Some typical values of the band gap are 4.9 eV for BaZr0.9999Bi0.0001O3, 3.14 eV for NaNO2, 3.9 eV for Li2SrTa2O7, 1.5 eV for BiAgOS, 5.0 eV for Nd2Hf2O7, 5.0 eV for YbAlO3, 3.0 eV for Bi2W2O9, 2.6 eV for Mn3TeO6, 2.97 eV for NiWO4 and 5.33 eV for Zn2BHO4.